| Compound | $E_g$ (eV) |
|---|---|
| uranium monoantimonide (USb) | 0 |
| Ti0.95Sb0.05O2 | 3.1 |
| Bi0.3Sb1.7Te3 | 0.2 |
| Ca3AlSb3 | 0.65 |
| antimony selenide (Sb2Se3) | 1.2 |
| antimony telluroiodide (SbTeI) | 1.28 |